Copper antimony diselenide (CuSbSe2) is characterized by a forbidden gap of approximately 1.1 eV. With a forbidden gap of 1.8 eV, KCuCe2S6 is a semiconductor.